| Material | Energy gap (eV) |
|---|---|
| Ag2GeS3 | 1.98 |
| KAgTeS3 | 2.4 |
| Ag2SrGeS4 | 1.73 |
| AgTlTe2 | 0.6 |